TlBiP2Se6's band gap is approximately 1.23 eV. KAgPSe3 has a band gap of 2.39 eV. Li2BaSnSe4 has a band gap of about 2.18 eV. ZnSe has a 2.7 eV band gap. Another example is CsInSn2Se6, with a band gap of around 1.78 eV. With a band gap of 1.2 eV, CsHfCuSe3 is a semiconductor. The conduction band of SrSe lies 3.81 eV above its valence band. How wide is the band gap in MgGa2Se4 (I-4)? It's about 2.96 eV. What is the band gap of TaSSe? It has none, as it is a metal. The conduction band of SnS1.2Se0.8 lies approximately 1.71 eV above its valence band.